Table 8. Energy gap of some solids
Material	Eg (eV)
Ca5Mg4(VO4)6	2.59
TlMg	0
Mg3Sb1.4Bi0.6	0.27
Sr2MgMoO6	2.7
MgZn3Te4	2.4
MgSrSnSe4	1.8